The valence and conduction bands of Cu₂EuGeSe₄ are separated by 1.74 eV. Another example is Ag₈GeS₆, with a band gap of about 1.39 eV. Another example is Ag₂SrGeS₄, with a band gap of around 1.73 eV. Li₂Mg₂Ge₂S₆ is a wide-gap material with a band gap of 3.18 eV. YbCu₂Ge₂ is a metallic conductor, and has no band gap. Hf₂Ge is a metal (Eg = 0 eV).